EuMn2P2
Bandgap: 0.68 eV

V2PO5
Bandgap: 0.48 eV

PdP2
Bandgap: 0.65 eV

As0.19P0.81
Bandgap: 0.2 eV

As0.41P0.59
Bandgap: 0.19 eV

IrP2
Bandgap: 1.1 eV

Mo8P5
Bandgap: 0 eV

SiP
Bandgap: 1.71 eV

GaAs0.6P0.4
Bandgap: 1.91 eV

RuP4
Bandgap: 0.38 eV